Experimental results

## Gd4Ni11In20 (C2/m)
Lab-measured results
unit cell: a = 22.54 Å, b = 4.338 Å, c = 16.585 Å

## TaCrGa (P63/mmc)
Lab-measured results
unit cell: c = 8.213 Å

## Ba3TbRu2O9 (P63/mmc, 6-layer polytype, powder, 2 K)
Lab-measured results
unit cell: a = 5.824 Å, c = 14.409 Å

## Ce2O2Bi (I4/mmm, powder, ThCr2Si2-type)
Lab-measured results
unit cell: a = 4.037 Å, c = 13.746 Å

## C5H10N3Cl (P212121, 100 K)
Lab-measured results
unit cell: a = 6.963 Å, b = 9.373 Å, c = 10.942 Å, 9.40 Å³ per atom

## Tl4Sn5S12 (P-1, 293 K)
Lab-measured results
unit cell: 25.54 Å³ per atom

## CeNiAsO (P4/nmm, powder, tetragonal 1111 (ZrCuSiAs type), 300 K)
Lab-measured results
unit cell: a = 4.062 Å, c = 8.106 Å

## Cu0.885Ag0.115 (Fm-3m, 299 K)
Lab-measured results
unit cell: a = 3.686 Å

## RbC3O3N9H4 (P-1, 100 K)
Lab-measured results
unit cell: 12.07 Å³ per atom

## BaSO4 (Pnma)
Lab-measured results
unit cell: a = 8.884 Å, b = 5.458 Å, c = 7.153 Å, 14.45 Å³ per atom

## Ba3B6O11F2 (P21, 293 K)
Lab-measured results
unit cell: 12.03 Å³ per atom

## Zr2Ni2In (P42/mnm)
Lab-measured results
unit cell: a = 7.151 Å, c = 6.635 Å

## FeP2O6 (C2/c, 295 K)
Lab-measured results
unit cell: 12.09 Å³ per atom

## CsBSe3 (P21/c)
Lab-measured results
unit cell: a = 7.57 Å, b = 12.791 Å, c = 6.171 Å

## CdS (P63mc)
Lab-measured results
unit cell: c = 6.713 Å

## NaPH2OF6 (Pnna, 100 K)
Lab-measured results
unit cell: a = 10.559 Å, b = 7.898 Å, c = 6.057 Å, 11.48 Å³ per atom